Reported measurements

According to lab measurements, C13H14BN3O (P1, 293 K) has a unit cell of 10.20 Å³ per atom.
In the laboratory, V2O2.94N0.06 (R-3c, nanostructure, 1 nm) shows a unit cell of a = 4.963 Å, c = 14.025 Å.